Band gap
- Nb5Si3: 0 eV
- Si0.096Ge0.882Sn0.022: 0.74 eV